Table 3. Band gap of some solids
Material	$E_g$ (eV)
Cu1.92Zn0.98Ge0.18Si0.85Se4	1.95
SnS1.74Se0.26	1.92
ReSeS	1.39
RhSe₂	0.6
TlNi₂Se₂	0
HfS1.36Se0.64	1.66
Bi₂TeSe₂	0.25
Na₂ZnSe₂	2.9
Pb₇Bi₄Se₁₃	0.29
CuGa0.75In0.25Se2	1.46